Measured properties

[experimental] C6H6O2N2S (C2/c, 293 K): unit cell = 10.78 Å³ per atom
[experimental] YbCo2 (Fd-3m): unit cell = a = 7.12 Å, 15.04 Å³ per atom
[experimental] NaCo2H3S2O8 (P-1, 293 K): unit cell = 11.29 Å³ per atom
[experimental] Mg2V2O7 (P21/c): unit cell = 11.74 Å³ per atom